compound, source, value [K]
"MnPPt5 (P4/mmm, polycrystal): Curie temperature of the ferromagnetic order when all P is replaced by As (x = 1, isostructural MnPt5As)", experimental, 301
"Sr (Fm-3m): Temperature at which Sr changes from fcc (stable below) to bcc (stable above) at ambient pressure, from enthalpy measurements (uncertainty 4 K)", experimental, 816